Another example is PbClF, with a band gap of 5.2 eV.

SbF3 is a wide-gap material whose band gap is about 4.3 eV.